Laboratory data

[measured] Gd0.4Tb0.6Co2 (Fd-3m, cubic Laves phase C15 (MgCu2 type), 2 K): saturation moment per atom = 1.95 μB